KCuLa₂S₆ ($E_g$ = 2.4 eV) is a semiconductor.

CdLa₂S₄ is a semiconductor with a bandgap of about 2.6 eV.

RbSnAsS₅ ($E_g$ = 2.07 eV) is a semiconductor.

Consider S, which has a bandgap of around 2.6 eV.

Consider CsInSn₂S₆, which has a bandgap of 2.47 eV.

Ag₃AsS₃ is characterized by a bandgap of about 2.0 eV.